| Compound | Bandgap (eV) |
|---|---|
| Cs3Bi2Br4.48Cl4.52 | 2.78 |
| K2SbF2Cl3 | 4.01 |
| niobium(V) chloride | 2.7 |
| CsPb2Cl5 | 4.27 |